UFe4P12 is a narrow-gap material whose band gap is 0.05 eV. What is the band gap of Ag6PS5Cl? It is 2.01 eV. The accepted value for the band gap of Li6PS5Cl is 3.88 eV. LiCdP is known to have a band gap of about 1.3 eV. The band gap of Rb2AgPS4 is 2.6 eV. The band gap of Ga1.04In0.96P2 is approximately 1.9 eV. MgGeP2 ($E_g$ = 2.0 eV) is a semiconductor. For In3As1.989P1.011, $E_g$ = 0.7 eV. FeP2 and Pb2P2Se6 have band gaps of 0.37 and 1.88 eV, respectively.